Na2In2GeS6
Band gap: 3.17 eV

IrS2
Band gap: 0.9 eV

PdS2
Band gap: 0.7 eV

CuFeS2
Band gap: 0.53 eV